Take the forbidden gap of NaH3(SeO3)2 to be 4.95 eV. Another example is Ga2Se3 (sphalerite), with a forbidden gap of around 1.98 eV. The forbidden gap is 1.63 eV in Ba(CuSe)2, against 0.72 eV in AgTlSe2.